| formula | band gap [eV], experimental |
|---|---|
| Pb0.1Cd0.9I2 (P63mc, 4-layer polytype, room-temperature absorption) | 2.96 |
| CaO (Fm-3m) | 7.0 |
| P (Cmce, orthorhombic black phosphorus (A17), optical spectroscopy) | 0.28 |
| Mg0.55Zn0.45O (Fm-3m, optical transmission edge, 0 K) | 5.24 |
| KSbP2S6 (P21, powder, UV-vis diffuse reflectance, 295 K) | 2.9 |